Table 6. Gap of some solids
Material	E_g (eV)
ZnSc2S2.8Se1.2	1.83
GeS0.79Se0.21	1.49